The energy gap of GaP0.2As0.8 (1.65 eV) is narrower than that of Ca2GeGa2S6O (3.15 eV).

IGZO's energy gap is about 3.5 eV.

HfV2Ga4 has an energy gap of 0 eV. It is a metal.

Ga0.2In0.8P possesses an energy gap of around 1.54 eV.

Gallium monotelluride possesses an energy gap of 1.66 eV.

Eg(Li0.5Zn0.5Ge1.5Ga0.5N3) = 3.27 eV.

Zn0.07Ga0.93N0.93O0.07 and gallium tantalate have energy gaps of 2.89 and 4.61 eV, respectively.

Na2Ga2SnS6 has an energy gap of 2.29 eV.